The bandgap in LaZn3P3 amounts to approximately 0.4 eV.

LaNi2 is a metal ($E_g$ = 0 eV).